Na3Cu4S4 is a metallic conductor, and has no band gap. Cu2GeS1.8Se1.2 has a 1.43 eV band gap. Another example is CuGaS2, with a band gap of around 2.43 eV. Rb1.54Cu0.77Ti7.23O16 has a wider band gap (2.35 eV) than Cu2ZnSnSe4 (1.0 eV). E_g(EuScCuS3) = 1.63 eV. Cu2.95SbSe4 is a narrow-gap material whose band gap is 0.29 eV. CuFeS2 possesses a band gap of about 0.53 eV. CuGa0.3Al0.7O2 possesses a band gap of 2.1 eV. Cu2.10Zn1.02Ge0.77Si0.20Se4 possesses a band gap of 1.41 eV.